| Compound | E_g (eV) |
|---|---|
| BaMoO₄ | 4.43 |
| Ba₂PbO₄ | 1.7 |